For Y2O3, $E_g$ = 5.6 eV.

What is the energy gap of Ba8Al2IrO14? It is 0.7 eV.

The conduction band of SnI2(O3F)2 lies about 4.08 eV above its valence band.

Ba2TeO is known to have an energy gap of about 2.93 eV.

Ti0.993V0.007O2 is a wide-gap material with an energy gap of 3.18 eV.

The energy gap of PbTa4O11 is 3.8 eV.